PbTa4O11 has a 3.8 eV band gap. For Zn2In2O5, Eg = 2.9 eV. It takes 1.4 eV to lift an electron across the band gap of La2Co2Se2O3. Nd4Se3O4 and CaLa4Ti4O15 have band gaps of 1.87 and 3.79 eV, respectively. The conduction band of Pr2TeO2 lies 2.6 eV above its valence band. LiH3(SeO3)2's band gap is approximately 4.9 eV. The band gap of silver bismuthate (0.87 eV) is narrower than that of Lu0.5Tb0.5VO4 (3.0 eV). PbSbO2Br is a semiconductor whose band gap is around 2.67 eV.